E_g(C20H6F12N2S2) = 2.91 eV.

For B4C, the band gap is approximately 2.09 eV.